Take the bandgap of CaSnN2 to be about 2.3 eV.

For silicon nitride (Si3N4), $E_g$ = 5.05 eV.